Table 6. Band-gap energy of some solids
Material	Eg (eV)
Ti₃Ir	0
GeIrLa	0
TaIrSn	2.4
Ir₃Y	0
Ta₃Ir	0
CeIr₂	0